{"formula": "TiPd (Pm-3m, polycrystal, 823 K): Lattice constant a of the orthorhombic B19 (Pmma) martensite of TiPd at 823 K, just below its reverse transformation to the CsCl-type phase; this axis comes from a <101> face diagonal of the cubic cell (cubic a = 0.318 nm at 873 K)", "source": "measured", "value [nm]": 0.461}
{"formula": "Ga2O3 (C2/m): Approximate wavelength of the absorption edge for light polarised along c in beta-Ga2O3 grown with 0.20% Ca (relative to Ga) in the melt; no significant shift from the undoped crystal", "source": "measured", "value [nm]": 270}
{"formula": "MoN (P-6m2, film): Lattice constant a of P63mc MoN (δ3), whose cell is doubled along a and c relative to WC-type MoN (δ1, with nitrogen stacking faults), which has a = 0.2868 nm in the same study", "source": "measured", "value [nm]": 0.57356}
{"formula": "SrHfO3 (Pnma, powder): Wavelength of the lowest-energy sub-gap excitation (absorption) band of the 334 nm luminescence centre in Sr-deficient SrHfO3; the centre is thought to involve the Sr vacancy, but its nature is not established", "source": "measured", "value [nm]": 270}
{"formula": "C (R-3m, powder, along c): Interlayer spacing d002 of graphite with 2.00 at.% substitutional boron (ideal pure graphite 0.3354 nm; the less well graphitised undoped control 0.33647 nm)", "source": "measured", "value [nm]": 0.33537}
{"formula": "YNbO4 (C2/c): Wavelength of the blue emission band of YNbO4 with 0.5% of the Y replaced by Bi3+; an absolute wavelength of the dopant-related luminescence, not a band edge", "source": "measured", "value [nm]": 440}
{"formula": "Ga2O3 (R-3c, powder): Wavelength of the red Cr3+ R-line emission (2E to 4A2, a transition within the dopant's d shell, not a band gap) in corundum Ga2O3 with 1.0% of Ga replaced by Cr, as monitored for the excitation spectrum at ambient pressure", "source": "measured", "value [nm]": 697.5}
{"formula": "LiNbO3 (R3c, 295 K): Wavelength of the centre of the higher-energy of two broad absorption bands that Ru doping (0.003 to 0.015 wt% Ru) adds below the absorption edge of congruent LiNbO3, at room temperature (approximate)", "source": "measured", "value [nm]": 370}
{"formula": "CsBr (Pm-3m): Wavelength of the longer-wavelength of the two strong sigma-polarised optical absorption peaks that the neutral Br interstitial (H centre) introduces below the band gap, at liquid-helium temperature", "source": "measured", "value [nm]": 490}
{"formula": "CdS (P63mc, nanostructure): Centre wavelength of the in-gap photoluminescence band attributed to Sn(IV) trap states in lightly Sn-doped wurtzite CdS nanowires (Sn below the EDS detection limit), whose near-band-edge emission lies at 520 nm", "source": "measured", "value [nm]": 609}
{"formula": "GeRh (Pnma): Cubic lattice constant a of RhGe after the change from Pnma to the metastable B20 (FeSi-type, P2_13) structure, at room temperature and ambient pressure", "source": "measured", "value [nm]": 0.4859}
{"formula": "Ba3Y4O9 (R3, powder): Peak wavelength of the O2- to Eu3+ charge-transfer band (valence-band electron into the empty Eu 4f level) in the excitation spectrum of Ba3Y4O9 with Eu on 5% of the Y sites (one value given for the 1-9% series)", "source": "measured", "value [nm]": 258}
{"formula": "C (R-3m, powder, along c): Interlayer spacing d002 of graphite with 0.54 at.% substitutional boron (ideal pure graphite 0.3354 nm; the less well graphitised undoped control 0.33647 nm)", "source": "measured", "value [nm]": 0.33553}
{"formula": "MoSe2 (R3m, 3-layer polytype, film): Repeat period along c (one MoSe2 layer plus one NbSe2 layer) of a (MoSe2)1/(NbSe2)1 superlattice, n = 1, with non-epitaxial layers and an estimated 10-20% Mo/Nb intermixing", "source": "measured", "value [nm]": 1.311}
{"formula": "MoSe2 (R3m, 3-layer polytype, film): In-plane lattice constant a of the NbSe2 layers (about 20% Mo by intermixing) in a (MoSe2)1/(NbSe2)1 superlattice, n = 1, whose non-epitaxial layers keep separate in-plane lattices", "source": "measured", "value [nm]": 0.343}
{"formula": "AgCl (Fm-3m): Wavelength of the below-gap luminescence peak that appears in cooled AgCl on trace doping with Ag2Se (the purest crystals emit at 485 nm). S and Te give the same peak, so the authors assign it to Ag interstitials or Cl vacancies brought in by the dopant, not to a level of Se itself", "source": "measured", "value [nm]": 520}